LaGaS₂O (E_g = 3.0 eV) is a semiconductor. Cuprous oxide has a 2.1 eV gap.